Laboratory data

TaPbSe2 (P-6m2, powder, 295 K): Lattice constant c (absolute value, not a change) of P-6m2 PbTaSe2 under a pressure of 0.06 GPa at room temperature, below its structural transition by measurement -> value 9.38 A
InTe (I4/mcm, powder, 80 K): Mean distance from Se on a Te site to its second shell, the four eightfold-coordinated In+ ions, with 30% of the Te in InTe replaced by Se (uncertainty 0.053 A; a strongly disordered shell) by measurement -> value 3.528 A
GaS (P63/mmc): (004) plane spacing, a quarter of the c axis, of GaS with 25% of its S replaced by Se; up from 3.87 A in undoped GaS by measurement -> value 3.91 A
InTe (P63/mmc, 298 K): Cubic lattice constant at 25 degC of metallic InTe in the rocksalt (Fm-3m) structure, quenched from high pressure to one atmosphere by measurement -> value 6.177 A
Ga2Se3 (Cc, film): Cr-Se nearest-neighbour bond length (+/- 0.07 A) in Cr-doped Ga2Se3 with about 8% of the cations Cr. Cr has six Se neighbours (an octahedral site, not the tetrahedral Ga site), and the bond is longer than the 2.42 +/- 0.06 A measured for Ga-Se by measurement -> value 2.56 A
NiSi (Pmmn, polycrystal, 295 K): Lattice constant c (the longest axis) of Pmmn NiSi under 44 GPa of quasi-hydrostatic pressure at room temperature, down from 4.701 A at zero pressure by measurement -> value 4.531 A
Mg3BN3 (P63/mmc, powder): Lattice constant c (along the linear N-B-N units) of the high-pressure orthorhombic Pmmm phase, one formula unit per cell, formed from the hexagonal P63/mmc phase (a = 3.5445 A, c = 16.0354 A, two formula units) by measurement -> value 7.7005 A
GaAs (F-43m, film): Average Ga-Bi nearest-neighbour bond length in dilute GaAs1-xBix where some Bi atoms on As sites form small clusters by measurement -> value 2.619 A
InN (P63mc, film): Mean Ga-N nearest-neighbour bond length with 22.2% of the In in InN replaced by Ga (uncertainty 0.02 A; the In-N bond of pure InN is 2.15 A) by measurement -> value 1.98 A
HgS (P3121, powder): Hexagonal lattice constant a of cinnabar HgS under a pressure of 0.3 GPa by measurement -> value 4.136 A
Fe3Sn2 (R-3m, 295 K): Lattice constant c (hexagonal axes) of R-3m Fe3Sn2 under a hydrostatic pressure of 26 GPa at room temperature (down from 19.734 A at 1 GPa) by measurement -> value 18.22 A
AsI3 (R-3, powder, 295 K): Lattice constant c (hexagonal axes) under a pressure of 101.6 kbar at room temperature; it shrinks from 21.415 A at ambient pressure by measurement -> value 18.121 A